Gap
- Hf5Re24: 0 eV
- Hf5Ge3: 0 eV
- hafnium nitride (HfN): 0 eV
- HfRe2: 0 eV
- HfS0.4Se1.6: 1.35 eV
- Li2HfTeO6: 3.98 eV
- Hf2Ge: 0 eV
- Hf3Fe(CuS4)2: 0.22 eV
- HfRh: 0 eV
- K2HgSnSe4: 2.01 eV